| composition | value [at.% Sc], measured |
|---|---|
| NbAl3 (I4/mmm, polycrystal): Approximate solubility limit of Sc, replacing Nb, in tetragonal D022 NbAl3 after 2 h at 1473 K, as a share of all atoms; further Sc forms a separate cubic L12 Al3Sc-based phase | 1.8 |